Experimental results

CsS3 (P-1) by measurement -> unit cell 30.64 Å³ per atom
RuO2 (P42/mnm, powder) by measurement -> unit cell a = 4.497 Å, c = 3.105 Å